Experimental results

Researchers measured ScIrGa (P63/mcm) and found that its unit cell is c = 8.185 Å. Researchers measured Zn0.96Al0.04O (P63mc, nanostructure) and found that its unit cell is a = 3.247 Å, c = 5.202 Å. When Ag0.35Bi0.55I2 (Fd-3m, powder, cubic defect spinel, 300 K) is measured, the unit cell is a = 12.211 Å. Researchers measured FeCoSn (P63/mmc, polycrystal, 295 K) and found that its unit cell is a = 4.189 Å, c = 5.208 Å.